Values from experiment

compound & method & value [1e-4 1/GPa] \\
\hline
Ga2O3 (C2/m): Linear compressibility of the c axis of bulk β-Ga2O3 under pressure: fractional shortening per GPa (positive means the axis shrinks) & experiment & 8.8 \\
Fe3P (I-4, powder, 300 K): Slope of the axial ratio with quasi-hydrostatic pressure (not uniaxial stress), d(c/a)/dP, above 8 GPa and up to about 16 GPa at 300 K; positive means c/a rises on compression; uncertainty 0.9e-4 per GPa & experiment & 2.9 \\
Mg (P63/mmc, powder, 300 K): Initial slope d(c/a)/dP of the axial ratio of hcp Mg at room temperature: the linear term of c/a = 1.624 − 9.3e-4 P + 2.5e-5 P² (P in GPa, up to 18.6 GPa); negative means that c/a falls with pressure & experiment & -9.3 \\
NbB2 (P6/mmm, powder): Pressure slope of the axial ratio, d(c/a)/dP, up to about 30 GPa; negative means c/a falls under compression & experiment & -1.2 \\
NbB2 (P6/mmm, powder): Slope of the axial ratio c/a of Nb-deficient Nb0.93B2 with pressure, d(c/a)/dP, up to about 30 GPa; negative means c/a falls on compression (c shrinks faster than a) & experiment & -2.2 \\